Measured properties

- ZnFe2O4 (Fd-3m, spinel, 300 K): F2g(3), 451 cm-1: value (measured) 3.95 cm-1/GPa
- AlN (P63mc, film): Change in the E2(high) Raman frequency of AlN per GPa of biaxial stress in the (0001) plane, tensile stress positive; a negative value means that tension softens the mode: value (measured) -3.8 cm-1/GPa
- AlN (P63mc, wurtzite, 300 K): E2(high), uniaxial compression along c (-b~): value (measured) 1.66 cm-1/GPa
- Sb2S3 (Pnma, powder, 295 K): Linear coefficient, at zero pressure, of the 102 cm-1 Ag Raman mode's frequency under hydrostatic pressure (not uniaxial stress); negative means softening on compression: value (measured) -0.005 cm-1/GPa